| Material | Band-gap energy (eV) |
|---|---|
| Ga1.4In0.6O3 | 3.98 |
| lithium gallium selenide (LiGaSe2) | 3.57 |
| In0.82Ga0.18As | 0.54 |
| TiGa3 | 0 |
| CuIn0.88Ga0.12Se2 | 1.02 |
| Zn0.07Ga0.93N0.93O0.07 | 2.89 |
| Ag0.5Ga0.5Ge0.5Se2 | 1.86 |
| YbGa5Co | 0 |
| UPd2Ga | 0 |
| Zn0.9Ge0.9Ga0.2N2 | 3.05 |